For HgBr2, the band gap is around 3.6 eV.

BaHgSnSe4's band gap is 1.98 eV.

Take the band gap of Hg5In2Te8 to be 0.7 eV.

CaHg is a metal, with no band gap.

Cd0.245Hg0.755Te has a band gap of around 0.14 eV.

How wide is the band gap in HgI2 (tetragonal)? It's 2.13 eV.